Cs2NaY0.997Ce0.003Br6 is an insulator with a forbidden gap of about 6.16 eV.

Rh2Y3 is a metal (Eg = 0 eV).

Y2GdSbO7 is a semiconductor whose forbidden gap is about 2.44 eV.

Yttrium oxysulphide exhibits a forbidden gap of around 4.7 eV.

For YOs3B2, the forbidden gap is zero.

Ba2YInTe5 is characterized by a forbidden gap of around 1.36 eV.